| formula | unit cell, measured |
|---|---|
| PbO (P4/nmm, 78 K) | a = 3.965 Å, c = 4.996 Å, 19.63 Å³ per atom |
| Ca2Sn (Pnma) | a = 7.975 Å, b = 5.044 Å |
| PdF2 (Pa-3) | a = 5.329 Å |
| Cs2PtI6 (Fm-3m) | a = 11.361 Å, 40.73 Å³ per atom |
| NaV2O4 (C2/c, 293 K) | 11.58 Å³ per atom |
| K3CoC6N6 (P21/c) | 18.50 Å³ per atom |
| RbMoF6 (R-3, powder) | a = 7.63 Å |
| KAs (P212121) | a = 6.617 Å, b = 6.888 Å, c = 11.973 Å, 34.11 Å³ per atom |
| CaC2 (I4/mmm) | a = 3.89 Å, c = 6.38 Å |
| ZrNiSi (Pnma) | a = 6.47 Å, b = 3.815 Å, c = 7.263 Å |
| ZrZnCu2 (Fm-3m) | a = 6.18 Å, 14.75 Å³ per atom |
| C32H16B2Co2O8 (P-1, 93 K) | a = 9.226 Å, b = 12.609 Å, c = 12.694 Å |
| La4Ni3O10 (P21/c, powder, monoclinic trilayer Ruddlesden-Popper, Z=2, P2_1/a setting) | a = 5.408 Å, b = 5.453 Å, c = 14.255 Å |
| ErHO (Fm-3m) | a = 5.249 Å |
| SiO2.051H0.102 (P42/mnm, 4-layer polytype) | a = 4.189 Å, c = 2.665 Å |
| Na5P3O10 (C2/c) | 13.04 Å³ per atom |